Reported measurements

| formula | unit cell, experimental |
|---|---|
| Bi1.34Sb0.58S3.08 (Pnma) | a = 11.24 Å, b = 3.93 Å, c = 11.14 Å |
| C9H9ClNO3S (P-1, 293 K) | 10.06 Å³ per atom |
| H10C5N2O2 (P-4n2, 130 K) | a = 10.852 Å, c = 5.975 Å, 9.26 Å³ per atom |
| LaRu4Sb12 (Im-3) | a = 9.277 Å |
| LiC5O4NH8 (P212121, 299 K) | a = 5.275 Å, b = 8.022 Å, c = 15.865 Å, 8.83 Å³ per atom |
| CeC8O6F4 (C2/c, 298 K) | 15.84 Å³ per atom |
| Cr2Te3 (P-31c) | a = 6.814 Å, c = 12.073 Å, 24.27 Å³ per atom |
| Li2CdGeO4 (Pmn21) | a = 6.64 Å, b = 5.47 Å, c = 5.13 Å, 11.65 Å³ per atom |
| NdInAu (P-62m) | a = 7.719 Å, c = 4.124 Å, 23.64 Å³ per atom |
| GaSb (F-43m, zincblende, 300 K) | a = 6.096 Å |
| Na2AuSb (Cmcm) | c = 5.841 Å |
| TmPt3 (Pm-3m, powder) | a = 4.04 Å |
| Co0.02Fe0.98Si (P213) | a = 4.487 Å |
| Fe4N (Pm-3m, powder) | a = 3.799 Å |
| Zr3Sn (Pm-3n) | a = 5.63 Å, 22.31 Å³ per atom |
| TiS3 (P21/m, powder, 295 K) | a = 4.968 Å, b = 3.401 Å, c = 8.81 Å |